Bi2MoO6
Forbidden gap: 2.7 eV

HgBi2S4
Forbidden gap: 1.41 eV

Cs3Bi2Br4.48Cl4.52
Forbidden gap: 2.78 eV

LaBiFe2O6
Forbidden gap: 2.17 eV